| Crystal | $E_g$ (eV) |
|---|---|
| calcium thioaluminate | 4.63 |
| CdS (wurtzite) | 2.42 |
| HgGaInS4 | 2.41 |
| Cu3DyS3 | 1.6 |
| Ag2PbGeS4 | 1.68 |
| KInSn2S6 | 2.17 |
| cadmium thioaluminate | 4.2 |
| erbium sesquisulfide (Er2S3) | 2.58 |
| BaCdGeS4 | 2.58 |
| BaPrCuS3 | 2.1 |